## PrNi2 (Fd-3m, polycrystal, 100 K): Electric quadrupole frequency (magnitude) at 100 K of a dilute 111Cd probe on a Pr site of PrNi2, attributed to one nearest-neighbour Pr vacancy trapped at the probe; without a vacancy the site is cubic and the frequency is near zero
Experimental results
value: 272.9 MHz

## KZnF3 (Pm-3m): Isotropic fluorine superhyperfine constant As (uncertainty 5 MHz) of the Jahn-Teller elongated CuF6 unit of dilute Cu2+ on the Zn site of KZnF3 at low temperature, a measure of the spin transferred to the equatorial F 2s orbitals
Experimental results
value: 183 MHz

## LaGaO3 (R-3c, 438 K): Axial zero-field splitting parameter b20 (term b20*O20/3, z along the threefold axis) of the S = 7/2 spin of trace Gd3+ on the La site of rhombohedral LaGaO3 at 438 K; the magnitude is measured, the negative sign is inferred from a superposition model
Experimental results
value: -3544 MHz